Band gap
- BGGS: 3.26 eV
- CuGa0.95In0.05S2: 2.41 eV
- In0.7Ga0.3As: 0.58 eV
- gallium monosulfide (GaS): 2.5 eV
- AuGa: 0 eV
- Ga2O3 (β): 4.85 eV
- silver gallium germanium sulfide: 2.8 eV
- BiGaTeO6: 3.49 eV
- GaV4Se8: 0.17 eV
- TlGaSn2Se6: 1.86 eV